The band-gap energy is 0.46 eV for ZrNiSn, 0 eV for Sn3Th, 2.3 eV for Nb2SnO6, 0.93 eV for SnSe0.87S0.1I0.03, 0 eV for NpRh2Sn and 2.05 eV for SrCdSnS4.